What is the band gap of Yb2Ni12As7? It has none, as it is a metal. What is the band gap of TaNi2Al? It has none, as it is a metal. For HoNi2B2C, the band gap is zero. The band gap of NiPSe3 is about 1.2 eV.